Nb₃Ir is a metallic conductor, and has no bandgap. What is the bandgap of IrSn₂? It has none, as it is a metal. IrAs₂ possesses a bandgap of about 1.0 eV. What is the bandgap of Bi₂Ir? It has none, as it is a metal. CeIr₃B₂ is a metal (E_g = 0 eV). The bandgap of Ce₂IrIn₈ is 0 eV, as it is metallic.